The band gap is 2.31 eV in Ba8Sn4S15, against 2.3 eV in K2Cu2GeS4.

E_g(YbS) = 1.0 eV.

For Y6Ge2.5S14, E_g = 1.71 eV.

The valence and conduction bands of GaNb4S8 are separated by 0.13 eV.

How wide is the band gap in Gd2SO2? It's about 4.6 eV.

Another example is PrSF, with a band gap of around 2.6 eV.

The accepted value for the band gap of SrS is 4.1 eV.

Sr2CoGe2S6O has a band gap of 2.77 eV.

The band gap of EuErCuS3 is 1.93 eV.